The energy gap in LuMnO3 amounts to about 1.1 eV. LiMn2O4 is a semiconductor. Its energy gap is 1.2 eV. $E_g$(CaMnO3) = 1.55 eV. Li2MnSn3S8 is a semiconductor. Its energy gap is about 1.28 eV. Mn3Pt has an energy gap of 0 eV. It is a metal. ErMn6Sn6 has no energy gap: it is a metal.